CaAgSb (Pnma, polycrystal): Approximate contraction of the cell volume (per formula unit; positive means smaller) at the Bi-induced change from orthorhombic Pnma to hexagonal P63mc in CaAgSb1-xBix near x = 0.8, at room temperature; within each phase the volume grows with x | experimental | value 1 %
Mg (P63/mmc, powder, 300 K): Size of the volume change at the pressure-driven hcp to bcc transition of Mg, as a percentage of the zero-pressure volume, from two-phase patterns at 47-57 GPa and room temperature | experimental | value 0.45 %
Al2SiO5 (Pnnm): Decrease in the volume of andalusite's AlO6 octahedron between 1 bar and 9.8 GPa of hydrostatic pressure (positive: smaller) | experimental | value 5.1 %
Al2O3 (R-3c, surface, (0001) face, corundum (alpha), 300 K): inward contraction of first interlayer spacing (top Al to first O layer) relative to bulk, single-Al-layer termination; printed as positive inward value | experimental | value 51 %
GaN (P63mc, nanostructure): Relative change of the c lattice constant of GaN on heavy Mg doping (3.3% Mg by XPS), from 5.1915 A undoped to 5.1956 A; positive means expansion, which the authors attribute partly to interstitial-type defects | experimental | value 0.08 %
Pd (Fm-3m, surface, (100) face, fcc, 400 K): change of first interlayer spacing d12 relative to bulk spacing, clean surface after hydrogen desorption | experimental | value 0.6 %
SrTi0.99Nb0.01O3 (Pm-3m, surface, (100) face, cubic perovskite): SrO termination, change of interlayer distance d23, percent of bulk lattice constant | experimental | value 1 %
Bi (R-3m, (10-11) face, 113 K): Relaxation of the spacing between atomic layers 5 and 6 at the clean Bi (10-11) surface (rhombohedral (100), terminated by the short spacing), as a percentage of the bulk short spacing of 1.74 A; negative is a contraction; uncertainty 2.4 points | experimental | value -11.9 %
Li (Im-3m, 296 K): Density increase of Li on going from bcc to fcc at the transition (6.9 GPa, 296 K); positive means fcc is denser | experimental | value 0.25 %
NaCoF3 (Pnma, along b): relative change of the static permittivity along b caused by antiferromagnetic ordering below 74 K | experimental | value -1.3 %
V (Im-3m, (100) face): Change in the spacing between the first and second atomic layers at the clean V(100) surface, in % of the bulk interlayer spacing (negative is a contraction) | experimental | value -6.67 %
InSb (F-43m, film): Share of the Bi atoms that sit substitutionally on Sb sites, in InSb with a Bi content of 0.6% of the anion sublattice | experimental | value 96 %